Values from experiment

composition	value (lab-measured) [meV/GPa^2]
InP (P63mc, nanostructure): Quadratic hydrostatic pressure coefficient beta of the band gap (A transition, same for B) of wurtzite InP at room temperature, in E0 + alpha*P + beta*P^2; negative means the widening of the gap slows as pressure rises (uncertainty 0.2 meV/GPa^2)	-2.7